Ba2ZrTiO6 is characterized by a band gap of 3.3 eV. E_g(calcium titanium trioxide (CaTiO3)) = 3.5 eV.